$E_g$(Li2MgGeO4) = 5.47 eV. Zn0.95Mg0.05O ($E_g$ = 3.26 eV) is a wide-gap material. The bandgap of Zn0.5Mg0.5Ga2O4 is 4.75 eV. Mg3Sb1.2Bi0.8 ($E_g$ = 0.24 eV) is a narrow-gap material. MgPtSi is metallic, so its bandgap is 0 eV. The valence and conduction bands of Mg3Sb2 are separated by 0.82 eV.